What is the band gap of V5Si3? It has none, as it is a metal.

Ta3Si is a metal (Eg = 0 eV).

What is the band gap of CeRu2Si2? It has none, as it is a metal.

The accepted value for the band gap of SiSe2 is around 2.4 eV.